Reported measurements

[experimental] FeSi (P213, 300 K): elastic constant C12 = 113 GPa